Reported measurements

VPbSeO5F (Pbca, 293 K) by measurement -> unit cell a = 8.15 Å, b = 13.03 Å, c = 9.81 Å, 14.5 Å³ per atom
La3Al (Pm-3m, 300 K) by measurement -> unit cell a = 5.06 Å
C23H19N3S2 (C2, 173 K) by measurement -> unit cell 10.2 Å³ per atom
Cs4SrSn3Se9 (R3, 293 K) by measurement -> unit cell a = 14.53 Å, c = 9.69 Å, 34.7 Å³ per atom
C4H7O5N (P212121, 293 K) by measurement -> unit cell a = 5.96 Å, b = 8.1 Å, c = 11.9 Å, 8.4 Å³ per atom
Mg2Sn (Fm-3m) by measurement -> unit cell a = 6.76 Å, 25.8 Å³ per atom
Pr3Si2S8Br (C2/c) by measurement -> unit cell a = 15.63 Å, b = 7.7 Å, c = 10.89 Å
NaErO2 (C2/c) by measurement -> unit cell 13.5 Å³ per atom
CaPtPb (Pnma, powder) by measurement -> unit cell a = 7.3 Å, b = 4.64 Å, c = 8.17 Å
Zn0.99Sb0.01O (P63mc, film) by measurement -> unit cell a = 3.26 Å, c = 5.23 Å
MoO3 (Pnma) by measurement -> unit cell a = 13.86 Å, b = 3.7 Å, c = 3.96 Å, 12.7 Å³ per atom
YbCuGe (P63/mmc) by measurement -> unit cell a = 4.19 Å, c = 6.99 Å
Zn0.919Ga0.049S (F-43m) by measurement -> unit cell a = 5.4 Å
PtPb4 (P4/nbm) by measurement -> unit cell a = 6.7 Å, c = 6.01 Å
Rb2CrH12S2O14 (P21/c, 293 K) by measurement -> unit cell 11.3 Å³ per atom
C4H4O3Cl4 (P21/c, 293 K) by measurement -> unit cell 14.6 Å³ per atom
C8H10N2O3 (Cc, 223 K) by measurement -> unit cell 10.2 Å³ per atom
EuZn2Ge2 (I4/mmm) by measurement -> unit cell a = 4.35 Å, c = 10.59 Å
C16H19N6OPS (P-1, 100 K) by measurement -> unit cell 10.3 Å³ per atom
Ti3Si0.5Ge0.5C2 (P63/mmc) by measurement -> unit cell a = 3.08 Å, c = 17.77 Å
EuZnSbF (P4/nmm, powder) by measurement -> unit cell a = 4.29 Å, c = 9.42 Å
Na3AsS3 (P213) by measurement -> unit cell a = 8.57 Å, 22.4 Å³ per atom
Fe2S3O12 (R-3) by measurement -> unit cell a = 8.24 Å, c = 22.18 Å, 12.8 Å³ per atom
Cr (Im-3m) by measurement -> unit cell a = 2.88 Å
Tm2Zn17 (R-3m) by measurement -> unit cell a = 8.94 Å, c = 13.11 Å, 15.9 Å³ per atom
Th3Si2 (P4/mbm) by measurement -> unit cell a = 7.83 Å, c = 4.15 Å
Pr2Hf2O7 (Fd-3m, powder, cubic pyrochlore, 1.5 K) by measurement -> unit cell a = 10.67 Å
VOCl (P2/c, powder, monoclinic low-temperature phase, P112/n, 2 K) by measurement -> unit cell c = 7.9 Å
TiCr2 (P63/mmc) by measurement -> unit cell a = 4.93 Å, c = 8.01 Å, 14.1 Å³ per atom
MnH10S2N4O8 (P-1, 120 K) by measurement -> unit cell 8.9 Å³ per atom
CuFe0.9736Mn0.0264O2 (R-3m, 3-layer polytype) by measurement -> unit cell a = 3.03 Å, c = 17.17 Å
C10H8N (C2/c, 100 K) by measurement -> unit cell 9.3 Å³ per atom